| Material | Band gap (eV) |
|---|---|
| MnSb2Se4 | 0.31 |
| MnCdTe2 | 2.1 |